Zn0.24Ga0.76N0.76O0.24 has a wider band gap (2.78 eV) than ZnCe₆Si₂S₁₄ (1.8 eV).

The conduction band of Ba₂ZnCu₂(SeO)₂ lies 2.22 eV above its valence band.

The conduction band of Cd0.908Zn0.092Te lies about 1.56 eV above its valence band.